| composition | value [cm-1/GPa], measured |
|---|---|
| Cr2CdSe4 (Fd-3m, 300 K): Slope of the A1g Raman mode's frequency (234 cm-1 at 1 bar) with hydrostatic pressure up to 10 GPa at room temperature; positive means that compression stiffens it | 3.6 |
| VO2 (P21/c, monoclinic M1, 300 K): Ag(2) at 190 cm-1, below 13.9 GPa | 0.36 |
| TbFeO3 (Pnma, powder, orthorhombic perovskite): anti-phase octahedra tilt mode, 0-20 GPa | 2.43 |
| AlN (P63mc, wurtzite, 300 K): E2(low) linear coefficient, run 2 (methanol-ethanol medium) | 0.05 |
| Zn(IO3)2 (P21, powder, monoclinic): B mode at 734 cm-1, zero-pressure slope | -2.93 |
| HfS2 (P-3m1, 295 K): Linear pressure coefficient of the Raman peak at 325.5 cm-1, assigned to the A2u(LO) phonon, of bulk 1T-HfS2 on compression of the low-pressure phase at room temperature (positive = stiffens) | 2.63 |
| CdAl2S4 (I-4): Linear pressure coefficient dω/dP at zero pressure (quadratic fit) of the E Raman mode at 92 cm-1; positive means it stiffens under hydrostatic compression | 0.99 |
| CaZnF4 (I41/a, scheelite): Ag 138 cm-1, slope over 0-1.5 GPa | 1.33 |
| CdAl2S4 (I-4, 295 K): Linear pressure coefficient dω/dP at zero pressure (quadratic fit) of the B Raman mode at 294.1 cm-1 (TO and LO unresolved); positive means it stiffens under hydrostatic compression | 5.34 |
| La2O3 (P-3m1, powder): Linear pressure coefficient of the high-frequency A1g Raman mode of A-type La2O3 (408 cm-1 at zero pressure); positive means the wavenumber rises with pressure | 1.47 |
| InN (P63mc, film, 295 K): Slope of the E1(LO) phonon frequency (601.4 cm-1 at zero pressure) with hydrostatic pressure, linear fit below 8 GPa (positive: stiffens on compression) | 5.09 |
| AlN (P63mc, wurtzite): E1(LO) linear coefficient, earlier experiment | 4.61 |
| C2H6O6 (P21/c, powder): Pressure slope dν/dP of the Raman O(acid)···O(water) hydrogen-bond stretching mode at 282 cm-1 in α-oxalic acid dihydrate, from ambient pressure to 2 GPa (phase I); positive means stiffening under compression | 22.2 |
| Ga2S3 (Cc, powder): Zero-pressure slope with hydrostatic pressure of the A'(9) Raman mode at 324 cm-1 (linear term of a quadratic fit; positive means it stiffens on compression) | 5.2 |
| YVO4 (I41/amd): Pressure coefficient dω/dP of the B1g asymmetric V-O stretching Raman mode at 816.0 cm-1 in zircon-type YVO4 under hydrostatic pressure (positive: stiffens on compression) | 5.93 |
| SiO2 (P3121): Initial (zero-pressure) slope of the frequency of the 464 cm-1 A1 Raman mode of alpha-quartz with hydrostatic pressure, at room temperature; positive means the mode stiffens on compression | 9.4 |
| NaAlSi3O8 (P-1, triclinic feldspar, 300 K): v24, four-membered ring mode, linear slope | 1.7 |
| BaO2 (I4/mmm, powder, 295 K): Pressure coefficient dω/dP at zero pressure of the Eg Raman mode (O2 libration, 202 cm-1) of tetragonal BaO2, from a quadratic fit; positive means the mode stiffens under compression | 7.7 |
| Cd(GaS2)2 (I-4, 295 K): Zero-pressure slope with hydrostatic pressure of the E Raman mode at 135.1 cm-1, linear term of a quadratic fit; positive means stiffening on compression | 0.2 |
| Bi2Se3 (R-3m): Hydrostatic pressure coefficient of the highest Raman mode, A1g(2) (174 cm-1 at 1 atm), linear fit starting at ambient pressure (below about 5 GPa), room temperature; positive means the mode stiffens under compression | 2.92 |
| C10H8 (P21/c, 295 K): Pressure coefficient dν/dP of the intramolecular Raman mode at 1445.4 cm-1 (ambient); positive = stiffens under hydrostatic pressure | 3.9 |
| LiNbO3 (R3c, ferroelectric): E(TO8), uniaxial compression along y, Z(XX)Z geometry; positive = hardening under compression | 4.93 |
| Ga2S3 (Cc, powder): Zero-pressure slope with hydrostatic pressure of the highest observed TO Raman mode, A'(13) at 407 cm-1 (linear term of a quadratic fit; positive means it stiffens on compression) | 3.2 |
| C (P63/mmc, graphite): G mode (E2g in-plane), initial slope | 4.7 |